Ti0.9532V0.0468O2 is characterized by a band gap of 3.12 eV.

Ti is a metal (Eg = 0 eV).

Ti4Co2O is a metal (Eg = 0 eV).

The band gap of Ti75Nb25 is 0 eV, as it is metallic.

KTiNbO5 exhibits a band gap of 3.6 eV.

TiBe2 is metallic, so its band gap is 0 eV.